SmFe₄P₁₂ is a metal (E_g = 0 eV).

The valence and conduction bands of TlSbP₂Se₆ are separated by 1.68 eV.

The accepted value for the forbidden gap of AlP is around 2.45 eV.

It takes about 2.18 eV to lift an electron across the forbidden gap of Li₃GaP₂.

LaCo₂P₂ has no forbidden gap: it is a metal.

WP is metallic, so its forbidden gap is 0 eV.

InAs0.81P0.19 is known to have a forbidden gap of 0.56 eV.

The conduction band of Na₆Pb₃(PS₄)₄ lies 2.7 eV above its valence band.

MoP has no forbidden gap: it is a metal.

For Na₃In₂P₃, the forbidden gap is approximately 1.27 eV.